The valence and conduction bands of Ti0.9688V0.0312O2 are separated by 3.22 eV.

Ti0.95Zr0.05O2 is a semiconductor with a band gap of 2.81 eV.

$E_g$(Cu₆Ge₆O₂₄H₁₂) = 3.76 eV.

The band gap of ScV0.1P0.9O4 is 4.24 eV.

For ytterbium ferrite, the band gap is 2.1 eV.

The band gap of Lu0.5Er0.5VO4 is 3.68 eV.